Reported measurements

composition & method & value [eV/atom] \\
\hline
Cu (Fm-3m, 1350 K): Mixing enthalpy of disordered fcc Cu with 30 at.% Pd at 1350 K, per atom of alloy, relative to pure solid Cu and Pd (negative is exothermic) & experiment & -0.10581 \\
Cu (Fm-3m, 1350 K): Mixing enthalpy of disordered fcc Cu-Pd with 80 at.% Pd at 1350 K, per atom of alloy, relative to pure solid Cu and Pd (negative is exothermic) & experiment & -0.07216 \\
Co (Fm-3m): Formation (mixing) energy of the disordered fcc (A1) Co-Pt solid solution with 50 at.% Pt, per atom, relative to the pure metals (negative means mixing is exothermic); quoted experimental value & experiment & -0.1 \\
Cu (Fm-3m): Enthalpy of mixing of the disordered fcc Cu-Pt solid solution with 50 at.% Pt, per atom of alloy, from pure solid Cu and Pt (negative is exothermic) & experiment & -0.1149 \\
Co (P63/mmc): Experimental enthalpy change per atom for fcc cobalt transforming to hcp, H(hcp) minus H(fcc) (negative: hcp lies below fcc) & experiment & -0.0044 \\